The band gap of Os₂Y is 0 eV, as it is metallic. OsNb has a band gap of 0 eV. It is a metal. For cadmium osmate (Cd₂Os₂O₇), Eg = 0.08 eV. OsAsS is a semiconductor whose band gap is about 1.3 eV. NaOsO₃ is a narrow-gap material with a band gap of approximately 0.1 eV. AlOs has no band gap: it is a metal.